Table 9. Energy gap of some solids
Material	Eg (eV)
Li2In2GeSe6	2.3
Sb2Se3	1.2
Bi2Se3	0.27
PdSe2	0.4
RhSe3	0.7
Tl0.9In0.9Sn0.1Se2	1.66